composition	sublimation enthalpy (lab-measured) [kJ/mol]
CH2O (R3c, for a mole of trioxane molecules, at 298 K)	56.2